## Ba2ScRuO6 (Fm-3m, powder, for Ru, 3 K)
Lab-measured results
ordered moment: 2 μB